MnSi (P213, at 5 K) | lab-measured | spin stiffness 52 meV Å²